With a gap of approximately 1.87 eV, BaHf0.057Zr0.943S3 is a semiconductor. Consider Ba2Hf0.96Zr1.04S6, which has a gap of 1.92 eV. For HfSiS, the gap is zero. The gap of HfNi2Al is 0 eV, as it is metallic. The gap of hafnium triselenide is 1.02 eV. Lead hafnate (PbHfO3) is a wide-gap material with a gap of around 3.4 eV. For HfGe, the gap is zero. The conduction band of BaHfN2 lies approximately 2.17 eV above its valence band. For benzene (C6H6), Eg = 8.0 eV. The gap in LiH3(SeO3)2 amounts to 4.9 eV.